- AlNi3 (Pm-3m, polycrystal, 1564 K): Partial molar enthalpy of mixing of Al in γ'-(Ni,Pt)3Al with 10.0 at.% Pt replacing Ni (24.2 at.% Al) at 1564 K, per mole of Al, relative to pure liquid Al; negative is exothermic: value (experimental) -201.9 kJ/mol
- Ni (Fm-3m): Approximate enthalpy of dissolving Hf in fcc Ni, per mole of Hf, for solid solutions with more than 0.3 at.% Hf (solubility limit 1.3 at.%). It comes from a solvus study, so it is relative to the coexisting Ni-Hf compound and not to Hf metal; positive means that dissolving absorbs heat: value (experimental) 113 kJ/mol
- Ag3SbS3 (R3c): Symmetric regular-solution parameter W for As-Sb mixing in pyrargyrite-proustite Ag3(Sb,As)S3, per mole of formula units (one As/Sb site); the excess Gibbs energy of mixing is W x(1-x) for As fraction x, and positive means mixing is unfavourable (uncertainty 0.60 kJ/mol): value (experimental) 6 kJ/mol
- ZnO (Fm-3m, rock salt to wurtzite, 302.75 K): ZnO(rock salt) -> ZnO(wurtzite), per mole of ZnO: value (experimental) -11.7 kJ/mol
- BaTiO3 (P63/mmc, 6-layer polytype): Standard enthalpy of hydrating the oxygen vacancies that compensate Sc acceptors in BaTi0.8Sc0.2O2.9 (H2O gas + O vacancy + lattice O to two OH), per mole of water, from thermogravimetry; negative is exothermic: value (experimental) -93 kJ/mol
- Bi2Se3 (R-3m, 298 K): Heat released on forming Bi2Se1.2Te1.8 (60% of Se replaced by Te) from Bi2Se3 and Bi2Te3 at 298 K, per mole of formula units; this is minus the mixing enthalpy, so a positive value means exothermic mixing: value (experimental) 0.9 kJ/mol
- MgO (Fm-3m): Regular-solution interaction parameter W for Fe-Mg mixing in rock-salt Mg(1-x)Fe(x)O, with excess free energy W x(1-x), from Fe-Mg partitioning with ringwoodite at 15-23 GPa and 1200-1600 degC analysed with an existing activity model (uncertainty 1.8 kJ/mol); positive means mixing costs energy: value (experimental) 12.1 kJ/mol
- SnO2 (P42/mnm, polycrystal): Enthalpy of mixing of rutile Sn1-xTixO2 at x = 0.47, per mole of formula units, relative to rutile SnO2 and TiO2 (positive = endothermic, tending to unmix); from a regular-solution fit to measured solubility limits, not from calorimetry: value (experimental) 7.1 kJ/mol